Laboratory data

Researchers measured SiC (F-43m, to the rock-salt structure, at room temperature, by x-ray diffraction, on a polycrystal) and found that its transition pressure is 66 GPa.
Researchers measured Eu (Im-3m, roughly, to the hcp structure, at room temperature, by x-ray diffraction, on a polycrystal) and found that its transition pressure is 12 GPa.
Researchers measured Ba3NbFe3Si2O14 (P321, roughly, to a polar P3 structure, at room temperature, by x-ray diffraction, on a powder) and found that its transition pressure is 3.5 GPa.
When Tb2O3 (C2/m, roughly, to the trigonal A-type phase, at room temperature, by x-ray diffraction under pressure, on a powder) is measured, the transition pressure is 12 GPa.
Researchers measured I (Cmce, to a molecular Cmc2₁ structure, by x-ray diffraction and Raman spectroscopy, on a single crystal) and found that its transition pressure is 16 GPa.